Band gap
- CuGa0.25In0.75Se2: 1.13 eV
- SnS1.2Se0.8: 1.71 eV
- AgCd2GaSe4: 1.7 eV
- MoSe2: 1.1 eV
- ZnIn2Se4: 1.82 eV
- Gd2SeO2: 3.6 eV
- Zn0.25Mn0.75Ga2Se4: 2.52 eV
- ZnAl2Se4: 3.5 eV
- BaGdCuSe3: 1.96 eV
- Li5AlSe4: 3.65 eV